Some typical values of the band-gap energy are 0 eV for YPd2Pb, 4.25 eV for lead oxymolybdate (Pb2MoO5), 2.38 eV for PbGa2S4 and 2.65 eV for CsPbBr1.2Cl1.8.